| Compound | Eg (eV) |
|---|---|
| CdS (wurtzite) | 2.42 |
| cadmium | 0 |
| Li4CdSn2S7 | 2.59 |
| Cd0.9432Zn0.0568Te | 1.55 |